Gap
- ytterbium hexaboride: 0.3 eV
- BaAlBO3F2: 7.52 eV
- Cs3BAs2: 1.8 eV
- LBO (LiB3O5): 7.78 eV
- vanadium diboride: 0 eV
- Ba5(BO3)3F: 5.3 eV
- KBe2BO3F2: 8.43 eV
- Ga0.997B0.003Se: 1.96 eV
- NaB3P2S10: 3.42 eV
- Re3B: 0 eV